Values from experiment

Experiments find that CuH3C3S3N3Cl (Pa-3, 120 K) has a unit cell of a = 11.701 Å, 14.30 Å³ per atom.
Experiments find that Ca2PN3 (Cmce, 293 K) has a unit cell of a = 5.199 Å, b = 10.315 Å, c = 11.283 Å.
Experiment gives UPd2Al3 (P6/mmm, powder, 295 K) a unit cell of a = 5.369 Å, c = 4.19 Å.
Experiment gives PrAu4Cd2 (I4/mmm, powder) a unit cell of c = 5.495 Å.
Experiment gives Cs4Mg3H10 (Cmce, powder) a unit cell of a = 6.257 Å, b = 14.743 Å, c = 13.791 Å.
Experiment gives Hf3Al0.5Si1.5 (P4/mbm) a unit cell of a = 7.072 Å, c = 3.636 Å.
Experiment gives Ti0.51Mg0.49N (Fm-3m, film) a unit cell of a = 4.273 Å.
Experiment gives Eu(FeSb3)4 (Im-3, polycrystal) a unit cell of a = 9.17 Å.
Experiments find that SrB2Ir2 (Fddd) has a unit cell of a = 6.027 Å, b = 9.404 Å, c = 10.723 Å, 15.19 Å³ per atom.
Experiments find that CaPd3P (Aea2, powder, 150 K) has a unit cell of a = 8.922 Å, b = 8.984 Å, c = 8.747 Å.
Experiment gives Mg3Al2(SiO4)3 (Ia-3d, powder, 298 K) a unit cell of a = 11.459 Å.
Experiment gives C4H9N7 (P21/m, 273 K) a unit cell of 9.42 Å³ per atom.